Values from experiment

Y(MnSi)2 (I4/mmm, polycrystal, 295 K): Magnitude of the magnetic hyperfine field at 57Fe nuclei at room temperature in YMn2Si2 with 30% of the Mn replaced by Fe (330 kOe in iron metal); the authors take it to be transferred from Mn that is still ordered at room temperature, with no ordered moment on Fe itself by measurement -> value 39.2 kOe
HfFe2 (Fd-3m, 300 K): Magnitude of the 57Fe magnetic hyperfine field in magnetically ordered HfFe2 at 300 K, on the less populous of the two magnetically inequivalent Fe sites (one of every four Fe atoms); it would be zero without magnetic order by measurement -> value 173 kOe
ZrFe2 (Fd-3m, polycrystal, 290 K): Magnitude of the transferred magnetic hyperfine field at a 181Ta probe on a Zr site that has one Fe-on-Zr antisite as nearest Zr-site neighbour, at 290 K. The antisite raises it from 65.4 kOe in defect-free surroundings, a ratio of 1.42. The signal is assigned to the antisite because its share grows with excess Fe by measurement -> value 93 kOe
Y(MnSi)2 (I4/mmm, polycrystal, 90 K): Magnitude of the magnetic hyperfine field at 57Fe nuclei at 90 K in YMn2Si2 with half the Mn replaced by Fe (330 kOe in iron metal); the authors take it to be transferred from ordered Mn neighbours, with no ordered moment on Fe itself by measurement -> value 30.3 kOe
LaNiO3 (R-3c): Approximate magnitude of the 57Fe magnetic hyperfine field, extrapolated to 0 K, from the frozen moments of Fe replacing 5 to 20% of the Ni in LaNiO3 (smaller than expected for high-spin Fe3+) by measurement -> value 400 kOe